Experimental results

Experiments find that C6H9N3O2 (P21, 298 K) has a bulk modulus of 11.6 GPa. Experiments find that SnBi2Te4 (R-3m, powder) has a bulk modulus of 35 GPa. Experiment gives Ir (Fm-3m, powder) a bulk modulus of 326 GPa. Experiments find that Cu(OH)Cl (P21/c, powder, monoclinic Phase-I, 300 K) has a bulk modulus of 49.2 GPa. Experiment gives Mg2SiO4 (Fd-3m) a bulk modulus of 184 GPa. Experiments find that AlN (P63mc, wurtzite) has a bulk modulus of 207.9 GPa. Experiments find that Na (Im-3m) has a bulk modulus of 6.7 GPa. Experiment gives MgSiO3 (R-3) a bulk modulus of 208 GPa. Experiments find that NaCl (Fm-3m) has a bulk modulus of 25.1 GPa. Experiment gives TiB1.97 (P6/mmm) a bulk modulus of 247.5 GPa. Experiment gives Sc0.5Zr0.5F3.5 (Pm-3m, 298 K) a bulk modulus of 74.9 GPa. Experiment gives Fe2Mo3O8 (P63mc, powder, 295 K) a bulk modulus of 138.4 GPa.